Table 3. Forbidden gap of some solids
Material	$E_g$ (eV)
Mg2YVO6	2.9
europium orthoniobate	4.73
gadolinium stannate (Gd2Sn2O7)	4.9
ZnS0.7O0.3	3.1
SbTaO4	3.7
Ba3Sc2Ag2Se2O5	2.58
lithium bismuthate	1.63
Lu3NbO7	3.8
water	7.4
Ba3S(GeOS3)	3.63